Zr
Energy gap: 0 eV

BaHf0.54Zr0.46S3
Energy gap: 1.94 eV

Ag₂ZrF₂(SeO₃)₂
Energy gap: 3.12 eV

OsSiZr
Energy gap: 0 eV

SiZr₃
Energy gap: 0 eV

BaHf0.176Zr0.824S3
Energy gap: 1.88 eV

Zr₃Al
Energy gap: 0 eV

Ga₃Zr₅
Energy gap: 0 eV

ZrW₂O₈
Energy gap: 4.0 eV

SnZrSe₃
Energy gap: 1.07 eV